The bandgap of Cu2GeS0.6Se2.4 (1.07 eV) is narrower than that of InGaS₃ (2.73 eV). Take the bandgap of Ag₇PbP₃S₁₂ to be 2.09 eV. GeSnS₃ has a bandgap of approximately 2.23 eV. Ba₃GeS₅ ($E_g$ = 3.0 eV) is a semiconductor. HfS₂ is a semiconductor whose bandgap is approximately 1.96 eV. It takes around 1.32 eV to lift an electron across the bandgap of CrAg(PS₃)₂. KAgCdS₂ is known to have a bandgap of 1.92 eV. How wide is the bandgap in Cd₄SiS₆? It's 2.75 eV. For WS₂, the bandgap is approximately 1.35 eV.